For Na2Ca2(CO3)3, the band gap is 6.05 eV. The valence and conduction bands of Sr2MgSi2O7 are separated by about 7.0 eV.